TiH2 (I4/mmm): Upper bound on the pressure at which compression turns cubic (Fm-3m) TiH2 into the tetragonal I4/mmm phase, which then persists up to 90 GPa by measurement -> value 0.6 GPa
GaSe (R3m): Approximate onset pressure of the transition from layered GaSe to the rocksalt phase on compression at room temperature, in a crystal with coexisting epsilon and gamma (R3m) stacking; rocksalt appears above this pressure (a transition pressure, not an enthalpy) by measurement -> value 22 GPa
LaVO4 (I41/amd, nanostructure): Approximate pressure at which zircon-type LaVO4 nanorods transform irreversibly to the monazite phase on compression (all-round pressure, not uniaxial stress; positive is compressive) by measurement -> value 5 GPa
Ta2Mo2O11 (R-3m, powder): Pressure of the first crystallographic phase change on compressing Ta2Mo2O11, as suggested by Raman spectra (not confirmed by diffraction; new structure not given) by measurement -> value 0.98 GPa
Ca(MgSb)2 (P-3m1, powder): Lower end of the pressure interval (14.1 to 19.1 GPa) within which trigonal CaMg2Sb2 transforms on compression to a high-pressure phase of unsolved structure by measurement -> value 14.1 GPa
KIO3 (P1, powder): Bulk modulus of the R3 phase that triclinic P1 KIO3 turns into above 7 GPa, from a second-order Birch-Murnaghan fit (B' fixed at 4) by measurement -> value 67 GPa
Bi2Te3 (R-3m, alpha, rhombohedral tetradymite, 300 K): alpha (R-3m) to beta (C2/m), upstroke by measurement -> value 7.4 GPa
Cr2Mo3O12 (P21/c, powder, monoclinic P2_1/a (alpha)): subtle alpha to gamma transition, both P2_1/a by measurement -> value 3.5 GPa
GeTe (R3m, powder): Zero-pressure bulk modulus, -V dP/dV, of GeTe from one Birch-Murnaghan fit (B' = 3.7) to the continuous volume-pressure curve of the rhombohedral phase and the NaCl-type phase that follows it above 3 GPa (uncertainty 3.2 GPa) by measurement -> value 49.9 GPa
Te (P3121, trigonal, helical chains, 2 K): electronic transition from semiconductor to Weyl semimetal (band touching near H), from the minimum of the Fermi surface cross-section by measurement -> value 2 GPa
Na2Mg(CO3)2 (R-3): Zero-pressure bulk modulus from the fall of cell volume under hydrostatic pressure up to about 6 GPa at room temperature (second-order Birch-Murnaghan fit, K' fixed at 4, V0 = 347.1 A^3) by measurement -> value 68.6 GPa
Ge(BiTe2)2 (R-3m): Pressure at which superconductivity first appears as GeBi2Te4 is compressed, which the authors associate with the first structural transition, from the ambient R-3m phase to C2/m (an indirect marker of that transition) by measurement -> value 6.6 GPa
PbO2 (P42/mnm, powder): Pressure (approximate) at which rutile-type PbO2, on compression, distorts by a second-order transition to the orthorhombic CaCl2-type structure by measurement -> value 4 GPa
La2O3 (P-3m1, powder): Approximate pressure at which atypical bond compression sets in on compressing A-type La2O3, attributed to adjacent La-O layers sliding in opposite directions by measurement -> value 5.6 GPa
InTe (Fm-3m, polycrystal): Approximate hydrostatic pressure at which the zero-resistivity superconducting transition temperature of rock-salt InTe has fallen to 1.8 K; Tc decreases linearly with increasing pressure by measurement -> value 1.7 GPa
CuF2 (P21/c, powder, distorted rutile P21/c to distorted fluorite Pbca): P21/c to Pbca, on compression by measurement -> value 9 GPa
CeRuPO (P4/nmm, tetragonal ZrCuSiAs type): ferromagnetic to antiferromagnetic ground state by measurement -> value 0.87 GPa
ZnSiP2 (I-42d): Pressure at which a compressed ZnSiP2 crystal, transparent red at ambient pressure and translucent dark red at 7.5 GPa, is seen to have turned opaque black, still in the chalcopyrite phase (visual observation, not a measured gap) by measurement -> value 16.7 GPa
TiC (Fm-3m): Ambient isothermal bulk modulus K0 = -V dP/dV, fitted to the volume compression up to 8.1 GPa with its pressure derivative fixed at 4.0 by measurement -> value 268 GPa
Fe2O3 (Pna21, nanostructure, epsilon to epsilon-prime): onset of isosymmetric volume collapse, epsilon to epsilon-prime by measurement -> value 27 GPa
In2Se3 (R3m, powder, 295 K): Zero-pressure bulk modulus K0 = -V dP/dV of rhombohedral α-In2Se3, from a Birch-Murnaghan fit (K' fixed at 4, V0 fixed at 403.5 A^3) to cell volume against hydrostatic pressure up to the transition at 0.7 GPa, room temperature; uncertainty 5 GPa by measurement -> value 22 GPa
CeIn3 (Pm-3m, cubic AuCu3 type): first-order antiferromagnet to paramagnet transition at low temperature by measurement -> value 2.46 GPa
Pt (Fm-3m): Adiabatic elastic constant C12 of fcc Pt under 21.4 GPa of pressure (helium medium) at room temperature, up from 245.8 GPa at ambient pressure by measurement -> value 371.5 GPa
Bi (R-3m, polycrystal): Bulk modulus of Bi after the change from R-3m to bcc (Bi-V), extrapolated to zero pressure by a Vinet fit to room-temperature data from 10 to 259 GPa (K0' = 5.8, V0 = 31.67 A^3/atom) by measurement -> value 38.2 GPa